SrRbFe4As4 is a metal ($E_g$ = 0 eV). RbPb2Br4I has a gap of around 2.94 eV. Rb2Hg6S7 exhibits a gap of about 1.55 eV. The gap in RbTiPO5 amounts to around 3.35 eV. Rb3Cu8Se6 is a metal ($E_g$ = 0 eV). With a gap of about 3.08 eV, RbSn2Br5 is a wide-gap material. Rb1.56Ni0.78Ti7.22O16 ($E_g$ = 2.45 eV) is a semiconductor. It takes around 3.14 eV to lift an electron across the gap of Rb2SnBr3Cl3. Consider Rb2PdC2, which has a gap of approximately 2.77 eV. How wide is the gap in Rb2TeI6? It's 1.43 eV.